With a band gap of approximately 3.4 eV, Sb₄Br₂O₅ is a wide-gap material. For Rb₂SnBr₃Cl₃, $E_g$ = 3.14 eV. $E_g$(Cs3Bi0.96Sb1.04Br9) = 2.47 eV. It takes 3.62 eV to lift an electron across the band gap of RbPb₂Cl₂Br₃.